Measured properties

compound	value (experimental) [K]
MnPd3 (I4/mmm): Neel temperature of chemically ordered MnPd3, below which it is antiferromagnetic	195
NaBH4 (P42/nmc, powder): Temperature of the BH4 orientational order-disorder transition of NaBH4 at ambient pressure, between the ordered tetragonal phase (below) and the orientationally disordered face-centred cubic phase (above)	189.9
TaSe2 (P63/mmc, 3-layer polytype): Charge-density-wave ordering temperature of TaSe2 in the 3R form (R3m), lower than the roughly 120 K measured the same way in the 2H form	114
Ba(FeAs)2 (I4/mmm, powder): Neel temperature of stripe antiferromagnetic (spin-density-wave) order in BaFe2As2 with 19% of the As replaced by P	82.8
Mn(BiTe2)2 (R-3m, film, 2 layers): Approximate Néel temperature of a two-septuple-layer MnBi2Te4 flake, A-type antiferromagnetic order (24.5 K for a 25-layer flake)	20
TiSe2 (P-3m1, 6-layer polytype, film, 2 layers): Lower of two charge-density-wave ordering temperatures in two-layer TiSe2 (fit, +/-3 K), assigned to the two (2x2) layers locking in antiphase; the authors identify it with the bulk transition at about 205 K	195
Fe3Ge (P63/mmc): Ferromagnetic Curie temperature of hexagonal Fe3Ge with 20% of the Fe replaced by Mn (lowered from about 650 K without Mn)	493
CeRuPO (P4/nmm): Neel temperature (pressure-induced antiferromagnetic order) under 2.04 GPa of hydrostatic pressure; at ambient pressure the crystal is ferromagnetic below 14 K	6.1